Ge₁₀Ir₄Lu₅ has no band gap: it is a metal.

Consider LuRhO₃, which has a band gap of about 2.2 eV.

PrLuSe₃ is characterized by a band gap of 1.56 eV.

Lu0.5Tm0.5VO4 ($E_g$ = 3.66 eV) is a wide-gap material.

What is the band gap of LuGa₃? It has none, as it is a metal.

Ge₁₀Lu₅Rh₄ has a band gap of 0 eV. It is a metal.

The valence and conduction bands of LiLu(MoO₄)₂ are separated by approximately 3.58 eV.

LuOs₃B₂ has no band gap: it is a metal.

The accepted value for the band gap of Ba₃Lu₄O₉ is 5.64 eV.

LiCu₃TiSe₄ is characterized by a band gap of around 1.86 eV.